Reported measurements

Researchers measured BaCN2 (I4/mcm) and found that its melting point is 1183 K. When Rb3CeCl6 (Fm-3m) is measured, the melting point is 1016 K. When HfC (Fm-3m) is measured, the melting point is 4231 K. When Tl3AsS3 (R3m) is measured, the melting point is 598 K.